Forbidden gap
- BaSrInO₃F: 4.08 eV
- neodymium ferrite: 2.06 eV